Laboratory data

Task: give the experimental result for LiAlO2 (P41212, roughly, of diffusion, which may include making the defects, by NMR and conductivity measurements, on a single crystal, for Li).
Answer: migration barrier 1.14 eV

Q: What migration barrier has been measured for LiBr (Fm-3m, for the motion of a vacancy, above room temperature, from lithium's nuclear spin-lattice relaxation, on pure and doped single crystals, for Li)?
A: 0.35 eV.

Task: give the experimental result for TlBr (Pm-3m, an effective barrier for vacancies that may be paired, for Br).
Answer: migration barrier 0.25 eV

Task: give the experimental result for Na3SbSe4 (I-43m, of conduction, which may include making defects, from 303 to 373 K, by impedance spectroscopy, on a cold-pressed pellet, for Na).
Answer: migration barrier 0.193 eV

Q: What migration barrier has been measured for Li3BN2 (P42/mnm, of conduction, which may include making the defects, from the ionic conductivity, for Li)?
A: 0.808 eV.